Reported measurements

By experiment, one obtains for Mo (Im-3m, film, Fuchs, 295 K) a product of resistivity and mean free path of 6.2 10⁻¹⁶ Ω m².